| Crystal | Band gap (eV) |
|---|---|
| K3WO3F3 | 4.3 |
| SrO | 5.8 |
| LaCoPO | 0 |
| In(OH)3 | 5.15 |
| Ba3Sc2Cu2S2O5 | 3.27 |
| Na3C3N3O3 | 5.06 |